Experimental results

- Rb (Im-3m, 303 K): Minimum of the electrical resistivity of solid bcc Rb against pressure at 303 K in a run to 2.94 GPa, reached at 1.47 GPa, down from 13.28e-8 Ohm m at zero pressure: value (experimental) 4.17 1e-8 Ohm m